Experimental results

## KCuF3 (I4/mcm)
Experimental results
direction of the moments: in the basal plane

## CrO2 (P42/mnm, at 7 K, from magnetic hysteresis loops, on a bulk-like film of 1,000 nm)
Experimental results
direction of the moments: along c